Experiments find that TaB (Cmcm, load 0.49 N) has a Vickers hardness of 30.7 GPa.
Experiment gives CdF2 (Fm-3m, (111) face) a Vickers hardness of 1.53 GPa.
Experiment gives TaWB2 (Cmcm, 98.2% dense, load 9.8 N) a Vickers hardness of 21.2 GPa.
Experiment gives UPt5 (F-43m, polycrystal) a Vickers hardness of 5.98 GPa.